Y3Si5N9O is characterized by a band gap of about 4.0 eV.

YCu2 is a metal, with no band gap.